Gap
- Hg₃Te₂Br₂: 2.7 eV
- Bi2Te1.584S1.416: 0.2 eV
- thulium(II) telluride: 0.3 eV
- Cd0.2995Hg0.7005Te: 0.23 eV